Eu(CdP)2 is a semiconductor with a band gap of approximately 1.23 eV.

Eu4O4Se3's band gap is around 1.26 eV.